| Crystal | E_g (eV) |
|---|---|
| CsAgPSe3 | 2.55 |
| zinc germanium diphosphide | 2.2 |